Bi₁₂SiO₂₀ exhibits a gap of 3.25 eV.

The valence and conduction bands of Mg3Sb1.4Bi0.6 are separated by around 0.27 eV.

For Bi₂O₂(BO₂(OH)), the gap is approximately 2.85 eV.

Another example is SrBiClO₂, with a gap of 3.5 eV.